Band gap
- BiB2O4F: 4.43 eV
- Bi1.5Sb0.5Te1.7Se1.3: 0.24 eV